Lu0.5Yb0.5VO4
Gap: 3.66 eV

HfV2
Gap: 0 eV